How wide is the gap in BPS4? It's about 3.3 eV. Ag6PS5Cl is characterized by a gap of 2.01 eV. With a gap of 4.11 eV, LiGaSiS4 is a wide-gap material. The valence and conduction bands of Cu2Sn0.5Si0.5S3 are separated by 1.4 eV. The conduction band of Cs2TiAg2S4 lies 2.44 eV above its valence band. Zr0.8Ti0.2S3 and KEuSiS4 have gaps of 1.65 and 1.72 eV, respectively. What is the gap of KCu4S2Te? It has none, as it is a metal. The conduction band of Cu2Sn3S7 lies around 0.93 eV above its valence band. AgSb0.3Bi2.7S5 has a gap of 0.6 eV.